Another example is Cu2CdGeS3.2Se0.8, with a bandgap of 1.88 eV. CuGe2Hf is metallic, so its bandgap is 0 eV.